Sr₂InO₃CuSe has a bandgap of 1.88 eV.

Cu2CdGeS2.4Se1.6 has a 1.75 eV bandgap.

Eg(Cu₂EuGeSe₄) = 1.74 eV.

Cu₂OSeO₃ is a semiconductor whose bandgap is 2.5 eV.

With a bandgap of around 2.8 eV, Cu₂SrGeS₄ is a semiconductor.

CuCl is a wide-gap material whose bandgap is around 3.4 eV.